formula, source, lanthanide valence
"YbAl2 (Fd-3m, at 20 and 300 K, by hard x-ray photoemission, on a single crystal)", measured, 2.2
"EuCd2P2 (P-3m1, around the Néel temperature, by x-ray absorption, on a powder)", measured, 2